Mg2PN3
Band gap: 5.0 eV

C30H38N2O2S2
Band gap: 2.52 eV

CuN3
Band gap: 4.17 eV

BaSiN2
Band gap: 4.1 eV